Ti0.77Ge0.23O2's band gap is around 3.03 eV.

Sr(ZnGe)2 is a metal (Eg = 0 eV).

For Ag2BaGeSe4, Eg = 1.57 eV.

Ge7Ir3 has no band gap: it is a metal.